Gap
- Pb5S2I6: 1.8 eV
- AgGaGeS4: 2.8 eV
- CuIn5S8: 1.3 eV
- La5Cu6.33O4S7: 2.0 eV
- Ca2Sb2O2S3: 2.36 eV
- Cu3ScS3: 1.86 eV